Rb₂CdP₂Se₆
Energy gap: 2.58 eV

CdGa₂S₂Se₂
Energy gap: 2.67 eV

SrCd₂P₂
Energy gap: 1.29 eV

Cd₃In₂Te₆
Energy gap: 1.16 eV

Li₂Cd₃(SeO₃)₄
Energy gap: 4.88 eV

cadmium silicon diphosphide (CdSiP₂)
Energy gap: 2.2 eV

CdSnSCl₂
Energy gap: 2.87 eV

Zn0.92Cd0.08Se
Energy gap: 2.61 eV

LaCd₃P₃
Energy gap: 0.73 eV

Cu1.85Zn0.66Cd0.44SnS4.1
Energy gap: 1.41 eV